Take the band gap of AgBi(PSe3)2 to be 1.4 eV.

AgI (wurtzite) is a semiconductor whose band gap is approximately 3.0 eV.

The band gap in AGS amounts to around 2.7 eV.

AgMo6Se8 is a metal, with no band gap.

The band gap of Pb10Ag3Sb11S28 is 1.39 eV.

Elemental silver has no band gap: it is a metal.

AgNb0.35Ta0.65O3 exhibits a band gap of 3.0 eV.

AgAlGeSe4 exhibits a band gap of 2.02 eV.

It takes 0.87 eV to lift an electron across the band gap of silver bismuthate (AgBiO3).

With a band gap of 2.0 eV, Eu3Ag2Ge2Se8 is a semiconductor.